| Crystal | $E_g$ (eV) |
|---|---|
| niobium (Nb) | 0 |
| niobium monoboride (NbB) | 0 |
| silver niobate (AgNbO₃) | 2.8 |
| lanthanum orthoniobate | 4.35 |